Energy gap
- RhP: 0 eV
- LaFe₄P₁₂: 0 eV
- InPS₄: 3.44 eV
- Li₆PS₅I: 3.91 eV